Some typical values of the bandgap are 6.05 eV for Na2Ca2(CO3)3, 0 eV for Ca3Rh4Sn13, 4.96 eV for Ca2Si5N8, 0.26 eV for CaMgSi, 1.98 eV for CaIn2S4, 2.32 eV for Ca2SnS4, 0 eV for CaC6, 0.64 eV for Ca5In2Sb6, 4.7 eV for Ca2GdSbO6 and 2.35 eV for SrCaTa2(NO2)2.